Forbidden gap
- RhW: 0 eV
- Xe: 9.3 eV
- Bi0.5Y0.5VO4: 2.7 eV
- Pd2YSn: 0 eV
- Ir4Si10Y5: 0 eV
- Y6Si2.5S14: 2.4 eV